zinc orthogermanate
Bandgap: 4.68 eV

zinc tin trioxide
Bandgap: 3.5 eV

SrGeOS₂
Bandgap: 3.9 eV

rubidium lanthanum tantalate (RbLaTa₂O₇)
Bandgap: 3.88 eV

Ba₂ZnCu₂(SeO)₂
Bandgap: 2.22 eV

nickel tungstate (NiWO₄)
Bandgap: 2.97 eV

CaLa₄Ti₄O₁₅
Bandgap: 3.79 eV

caesium oxide
Bandgap: 2.0 eV

PGO (Pb₅Ge₃O₁₁)
Bandgap: 3.2 eV

Pr₃IrO₇
Bandgap: 0.5 eV